Li3CaMnN3
Band-gap energy: 1.19 eV

Sr(ZnN)2
Band-gap energy: 1.6 eV

Ca3PbN
Band-gap energy: 0 eV

Li0.1Zn0.9Ge1.1Ga0.9N3
Band-gap energy: 3.1 eV

C24H66N6O3Bi3I17
Band-gap energy: 1.59 eV

CaSnN2
Band-gap energy: 2.3 eV